Laboratory data

Q: What ordered moment has been measured for FeS (P-62c, for Fe)?
A: 3.21 μB.

Task: give the experimental result for ErTiSi (P4/nmm, give or take 0.5, at 2 K, by neutron diffraction, on a powder, for Er).
Answer: ordered moment 8.4 μB

Task: give the experimental result for MnNiGe (Pnma, for Mn).
Answer: ordered moment 2.8 μB

Q: What ordered moment has been measured for UGa5Pd (P4/mmm, for U)?
A: 0.33 μB.

Task: give the experimental result for Eu2SiO4 (P21/c, for Eu).
Answer: ordered moment 6.45 μB

Task: give the experimental result for HoFe9.5Mo2.5 (I4/mmm, for Ho, 6 K).
Answer: ordered moment 9.1 μB

Task: give the experimental result for CoGeO3 (C2/c, for Co, 3 K).
Answer: ordered moment 2.86 μB

Q: What ordered moment has been measured for LaFeO3 (Pnma, powder, for Fe, 290 K)?
A: 4 μB.

Q: What ordered moment has been measured for Mn3Fe2Si3 (P63/mcm, for Mn, 20 K)?
A: 1 μB.

Q: What ordered moment has been measured for Mn2VGa (Fm-3m, for V, 295 K)?
A: 0.71 μB.

Q: What ordered moment has been measured for Ba2La2Co(TeO6)2 (R-3, powder, for Co, 1.6 K)?
A: 0.63 μB.

Q: What ordered moment has been measured for Cu2V2O7 (Fdd2, powder, for Cu, 5 K)?
A: 0.84 μB.

Task: give the experimental result for SrMn2As2 (P-3m1, give or take 0.2, at 5 K, by neutron diffraction, on a single crystal, for Mn).
Answer: ordered moment 3.6 μB

Task: give the experimental result for Tb2InPd2 (P4/mbm, powder, for Tb, 1.7 K).
Answer: ordered moment 8.7 μB

Task: give the experimental result for PrFeAsO (Cmme, powder, orthorhombic Cmma (distorted ZrCuSiAs type), for Fe, 1.4 K).
Answer: ordered moment 0.53 μB

Q: What ordered moment has been measured for FeBr2 (P-3m1, CdI2-type, for Fe)?
A: 4.4 μB.